{"formula": "K3Ta2NbO9 (Pm-3m)", "source": "measured", "unit cell": "a = 3.993 Å"}
{"formula": "Ti0.8Zr0.2NiSn (F-43m)", "source": "measured", "unit cell": "a = 5.966 Å"}
{"formula": "PbVO3 (P4mm)", "source": "measured", "unit cell": "a = 3.798 Å, c = 4.662 Å"}
{"formula": "FeGa3 (P42/mnm)", "source": "measured", "unit cell": "a = 6.266 Å, c = 6.559 Å"}
{"formula": "BaY2CuO5 (Pnma, 293 K)", "source": "measured", "unit cell": "a = 12.175 Å, b = 5.659 Å, c = 7.129 Å, 13.64 Å³ per atom"}
{"formula": "Sr3NiRhO6 (R-3c, powder)", "source": "measured", "unit cell": "a = 9.595 Å, c = 11.062 Å"}
{"formula": "TiN (Fm-3m, powder)", "source": "measured", "unit cell": "a = 4.241 Å"}
{"formula": "CeCoPO (P4/nmm, powder)", "source": "measured", "unit cell": "a = 3.924 Å, c = 8.223 Å"}
{"formula": "C18H32N2O2Zn (P-1, 103 K)", "source": "measured", "unit cell": "8.69 Å³ per atom"}
{"formula": "TiC0.97 (Fm-3m, ceramic, rocksalt (B1), 300 K)", "source": "measured", "unit cell": "a = 4.33 Å"}
{"formula": "EuDyCuSe3 (Pnma, powder)", "source": "measured", "unit cell": "a = 10.563 Å, b = 4.077 Å, c = 13.392 Å"}
{"formula": "C8H6N2S6 (P21/c, 150 K)", "source": "measured", "unit cell": "a = 4.046 Å, b = 9.986 Å, c = 14.858 Å"}
{"formula": "WS2 (P63/mmc)", "source": "measured", "unit cell": "a = 3.153 Å, c = 12.323 Å, 17.68 Å³ per atom"}
{"formula": "LaCo2P2 (I4/mmm)", "source": "measured", "unit cell": "a = 3.815 Å, c = 11.04 Å"}
{"formula": "Ba3V2O8 (R-3m, powder)", "source": "measured", "unit cell": "a = 5.781 Å, c = 21.289 Å"}
{"formula": "Sr3V2O8 (R-3m, powder, 295 K)", "source": "measured", "unit cell": "a = 5.62 Å, c = 20.113 Å"}